Table 6. Bandgap of some solids
Material	E_g (eV)
BiOI	1.79
KSrCO3F	6.36